Zinc hydroxide fluoride is a wide-gap material with a band gap of about 3.6 eV.

SnI2(O3F)2 is a wide-gap material. Its band gap is about 4.08 eV.

Another example is SmSF, with a band gap of approximately 2.53 eV.

C16H22Br6F2N2Sn is a semiconductor whose band gap is around 2.58 eV.